[measured] NbAlCo2 (Fm-3m, 77 K): Magnetic hyperfine field at 77 K on the nucleus of a dilute Ta atom (181Ta probe, trace amount) on the Nb site of ferromagnetic Co2NbAl; negative means antiparallel to the magnetisation; uncertainty 4 kOe: value = -138 kOe